Take the band gap of SmSF to be 2.53 eV. The accepted value for the band gap of Ba5(BO3)3F is approximately 5.3 eV. LaS0.254Se0.746F has a band gap of 2.28 eV. Manganese(II) fluoride is an insulator whose band gap is 9.0 eV. LaSeF (P4/nmm) exhibits a band gap of 2.2 eV. What is the band gap of silver difluoride? It is about 2.2 eV. E_g(Cs2AgF4) = 2.2 eV. The band gap of aluminium fluoride (AlF3) is about 11.0 eV. The valence and conduction bands of NdSF are separated by 2.6 eV. Consider lithium strontium hexafluoroaluminate, which has a band gap of 10.4 eV.